Values from experiment

[experimental] SiO2 (P42/mnm): Solubility limit of Ge in rutile-type SiO2 (stishovite) at 9 GPa and 1200 °C: the share of Si replaced by Ge on the Si-rich side of the miscibility gap with Ge-rich rutile; it falls at higher pressure: value = 18 mol% GeO2